Consider Mn₁₅Si₂₆, which has a gap of 0.7 eV.

Hg0.85Mn0.15Se is characterized by a gap of approximately 0.41 eV.

ErMnO₃ has a gap of approximately 1.6 eV.

BaMn₂Sb₂ is characterized by a gap of approximately 0.41 eV.

MnP is metallic, so its gap is 0 eV.

The gap in MnO amounts to 3.6 eV.